Values from experiment

According to lab measurements, Li0.95Mg0.05 (Im-3m, 298 K) has a Poisson's ratio of 0.36.